SrPtAs is a metallic conductor, and has no gap.

Rh2Sr has no gap: it is a metal.

For SrAlGe, the gap is zero.

SrAlSi is metallic, so its gap is 0 eV.